The conduction band of Cu1.85Zn0.66Cd0.44SnS4.1 lies about 1.41 eV above its valence band. BiZn2VO6 is a semiconductor whose bandgap is 2.4 eV. SmZnAsO possesses a bandgap of around 1.9 eV. MgZn3Te4 is characterized by a bandgap of 2.4 eV. It takes 2.34 eV to lift an electron across the bandgap of Zn0.9Mn0.1Ga2Se4. Mg0.27Zn0.73O is a wide-gap material whose bandgap is approximately 3.92 eV. Consider Eu(ZnAs)2, which has a bandgap of approximately 1.12 eV. Ag0.5In0.5ZnS2's bandgap is around 1.95 eV. With a bandgap of around 1.9 eV, PrZnAsO is a semiconductor. Zn0.25Mn0.75Ga2Se4 is characterized by a bandgap of around 2.52 eV.